Pb₅(VO₄)₃Cl exhibits a forbidden gap of around 2.99 eV. Pb₃Se₂Br₂ is a semiconductor with a forbidden gap of around 1.48 eV. Lead selenohypodiphosphate (Pb₂P₂Se₆) has a 1.88 eV forbidden gap. CsPb2Cl1.77Br3.23 exhibits a forbidden gap of approximately 3.91 eV. Pb0.975Na0.025Se0.5S0.25Te0.25 has a forbidden gap of approximately 0.28 eV. Lead germanate (E_g = 3.2 eV) is a wide-gap material.